The forbidden gap of EuIr2 is 0 eV, as it is metallic. What is the forbidden gap of IrTe2? It has none, as it is a metal. Nb0.6Ir0.4 is metallic, so its forbidden gap is 0 eV. IrI3 has a 1.49 eV forbidden gap. LaIrAs is a metallic conductor, and has no forbidden gap. Ce2IrIn8 has a forbidden gap of 0 eV. It is a metal.